La₂NiO₄
Band gap: 4.0 eV

La₆Ni₆P₁₇
Band gap: 0 eV

GeLaPt
Band gap: 0 eV

LaOMnAs
Band gap: 1.07 eV

LaHfO₂N
Band gap: 3.35 eV

LaOBiS₂
Band gap: 1.0 eV